TaGe1.5Si0.5
Energy gap: 0 eV

CdGeAs2
Energy gap: 0.53 eV

NaBa4Ge3S10Cl
Energy gap: 3.49 eV

Ge2SeS
Energy gap: 1.28 eV

PbGeS3
Energy gap: 2.57 eV

Li2ZnGeSe4
Energy gap: 2.5 eV